$E_g$(Zn0.4Mg0.6WO4) = 4.76 eV.

Consider La3WO6Cl3, which has a gap of 3.84 eV.

Tungsten carbide (WC) is a metal, with no gap.

W3P is a metal, with no gap.

Vanadium monoboride has no gap: it is a metal.

The gap in Mg3(VO4)2 amounts to around 3.85 eV.